Li2ZnSnSe4
Band-gap energy: 2.0 eV

Li0.031Ni0.969O
Band-gap energy: 3.84 eV

Li2EuGeS4
Band-gap energy: 2.54 eV

Li
Band-gap energy: 0 eV

LiCoPO4
Band-gap energy: 4.6 eV

LiNb0.3Ta0.7O3
Band-gap energy: 4.09 eV

Li2BaSiSe4
Band-gap energy: 2.47 eV

LiAl
Band-gap energy: 0 eV

Li2TeS3
Band-gap energy: 1.95 eV

Li2B4O7
Band-gap energy: 10.1 eV